| Material | Band gap (eV) |
|---|---|
| Pd1.25Te2 | 0 |
| CuTe2 | 0 |
| SnTe | 0.18 |
| CsTe2O6 | 1.36 |